Consider B4.3C, which has a band gap of approximately 2.09 eV.

Cr₂AlC has no band gap: it is a metal.

C₇H₈N₂O₂ ($E_g$ = 2.49 eV) is a semiconductor.

The band gap of Nb₂AsC is 0 eV, as it is metallic.